The band gap of Cu0.635Ga0.62Ge0.375S2 is 2.29 eV.

The band gap in copper metaborate amounts to 4.0 eV.

The accepted value for the band gap of CuIr2S4 is 0.15 eV.

Cu2CeSe3 possesses a band gap of 0.22 eV.